CdAs₂ has a bandgap of 1.0 eV. CdCNi₃ has a bandgap of 0 eV. It is a metal. Cd₂Ta₂O₇ possesses a bandgap of 3.35 eV. Ca₂CdP₂ is a semiconductor. Its bandgap is about 1.98 eV. The accepted value for the bandgap of CsCdCeSe₃ is 2.4 eV. The bandgap in Zn0.83Cd0.17Se amounts to around 2.49 eV. Cd₄HgTe₅ is a semiconductor whose bandgap is approximately 1.05 eV. How wide is the bandgap in CdSiAs₂? It's about 1.55 eV. Take the bandgap of Cd₄GeSe₆ to be about 1.77 eV. Ba₂Cd(BO₂)₆ has a 4.59 eV bandgap.